Reported measurements

compound & method & value [mol% NiS] \\
\hline
Sc2S3 (Fddd, polycrystal): Solid-solubility limit of Ni, added as NiS, in orthorhombic Sc2S3 at about 1070-1100 K, in mol% NiS along the Sc2S3-NiS join (a solubility, not an energy; beyond it Sc2S3 and NiS coexist, with no NiSc2S4) & experiment & 32 \\